La₃TaO₇ possesses a bandgap of 4.6 eV.

The bandgap of LaO is 0 eV, as it is metallic.

The conduction band of RbLaTa₂O₇ lies about 3.88 eV above its valence band.

LaTmS₃ is known to have a bandgap of 1.6 eV.

Another example is LaGaS₂O, with a bandgap of approximately 3.0 eV.

What is the bandgap of LaTe? It has none, as it is a metal.

LaMg₆Ga₆S₁₆ has a bandgap of approximately 3.0 eV.

KCuLa₂S₆ is characterized by a bandgap of around 2.4 eV.

LaS0.108Se0.892F has a 2.23 eV bandgap.

Consider LaBr₃, which has a bandgap of about 5.3 eV.